Laboratory data

As measured, Mg0.62Ni1.38SiO4 (Pnma, 295 K) is found to have a unit cell of b = 5.932 Å.
La3HfSb5 (P63/mcm, 295 K) was studied experimentally, and its unit cell equals a = 9.577 Å.
As measured, UBe13 (Fm-3c) is found to have a unit cell of a = 10.256 Å, 9.63 Å³ per atom.
As measured, EuBi2IO4 (P4/mmm) is found to have a unit cell of a = 3.932 Å, c = 9.582 Å, 18.52 Å³ per atom.
C3H12O4N2 (P-1, 296 K) was studied experimentally, and its unit cell equals 8.08 Å³ per atom.
As measured, CaRh2O4 (Pnma) is found to have a unit cell of a = 9.035 Å, b = 3.034 Å, c = 10.706 Å, 10.48 Å³ per atom.
As measured, Al2CdTe4 (I-4, powder) is found to have a unit cell of a = 6.011 Å, c = 12.21 Å.
As measured, CuWO4 (P-1, powder, triclinic cuproscheelite) is found to have a unit cell of a = 4.709 Å, b = 5.845 Å, c = 4.884 Å.
CeCo3B2 (P6/mmm) was studied experimentally, and its unit cell equals a = 5.061 Å, c = 3.038 Å, 11.23 Å³ per atom.
Li3CaMnN3 (R-3, 295 K) was studied experimentally, and its unit cell equals a = 5.744 Å, c = 18.56 Å.
RbAuF4 (I4/mcm) was studied experimentally, and its unit cell equals a = 6.18 Å, c = 11.85 Å, 18.86 Å³ per atom.
As measured, BaAsHO4 (P21, 293 K) is found to have a unit cell of 14.41 Å³ per atom.
As measured, CO2 (Pa-3) is found to have a unit cell of a = 5.62 Å, 14.79 Å³ per atom.
Cu3Ge (Pmmn, film) was studied experimentally, and its unit cell equals b = 5.301 Å.
PuI3 (Cmcm, powder) was studied experimentally, and its unit cell equals a = 4.33 Å.
Sr2TiO4 (I4/mmm, ceramic, tetragonal Ruddlesden-Popper n=1) was studied experimentally, and its unit cell equals a = 3.89 Å, c = 12.609 Å.